## In2CuAgTe4 (I-42d)
Experimental results
unit cell: a = 6.307 Å, c = 12.566 Å

## NbN (P63/mmc, powder, hexagonal epsilon, 300 K)
Experimental results
unit cell: a = 2.96 Å, c = 11.25 Å

## C21H21OP (R3, 293 K)
Experimental results
unit cell: a = 16.685 Å, c = 5.468 Å, 9.99 Å³ per atom

## CsAuI4O12 (P-1, 293 K)
Experimental results
unit cell: 17.04 Å³ per atom